Table 7. Forbidden gap of some solids
Material	Eg (eV)
NiSc2	0
ScGa3	0
ScCuS2	2.05
ScCuCa0.01O2	3.91
SnS0.4Se1.6	1.41
K0.8Fe1.6Se2	0.5